The conduction band of RbSb lies 0.88 eV above its valence band.

Cu2Sb has a band gap of 0 eV. It is a metal.

The accepted value for the band gap of Sb2Se3 is 1.2 eV.

For Pb9Sb8S21, the band gap is about 1.5 eV.

Take the band gap of Bi(SbTe2)3 to be approximately 0.17 eV.

NaSbS2's band gap is approximately 1.73 eV.

The accepted value for the band gap of Ga0.75In0.25Sb is about 0.5 eV.

It takes 1.6 eV to lift an electron across the band gap of Cs3Sb.

Another example is Si2Sb2Te5, with a band gap of approximately 0.62 eV.

What is the band gap of Ba3SnSb2Se8? It is 0.97 eV.